Laboratory data

KSnAs (P63mc, from a Tauc plot for an indirect gap, at an unstated temperature, by diffuse reflectance) was studied experimentally, and its optical gap equals 0.65 eV.
Pb3O4 (P42/mbc, at an unstated temperature, by diffuse reflectance, on a film) was studied experimentally, and its optical gap equals 2.14 eV.
As measured, LiGaO2 (Pna21, lowest exciton for E parallel to c, along c) is found to have an optical gap of 5.93 eV.
Cu0.15Bi2Se3 (R-3m, doped, reflectance and ellipsometry, 295 K) was studied experimentally, and its optical gap equals 0.6 eV.
Cs2TiBr6 (Fm-3m, film, 200 nm, optical absorption) was studied experimentally, and its optical gap equals 1.82 eV.
As measured, Cs2CdCl4 (I4/mmm, nanostructure, 11 nm, Ruddlesden-Popper n=1, diffuse reflectance UV-vis) is found to have an optical gap of 4.91 eV.
ZnO (P63mc, film, transmittance) was studied experimentally, and its optical gap equals 3.28 eV.
As measured, EuS (Fm-3m, at an unstated temperature, by optical absorption) is found to have an optical gap of 1.64 eV.
As measured, Cd0.83Zn0.17O (Fm-3m, rock salt, optical transmission and reflection) is found to have an optical gap of 2.88 eV.
Bi2Se3 (R-3m, few layer, 2 layers, tetradymite-type, 2 quintuple layers, optical absorption) was studied experimentally, and its optical gap equals 0.8 eV.
As measured, YVO3 (Pnma, at a low temperature, by spectroscopic ellipsometry, on a single crystal) is found to have an optical gap of 1.6 eV.
SnWO4 (Pnna, an indirect gap, at an unstated temperature, by ellipsometry and a Tauc plot, on a film) was studied experimentally, and its optical gap equals 1.74 eV.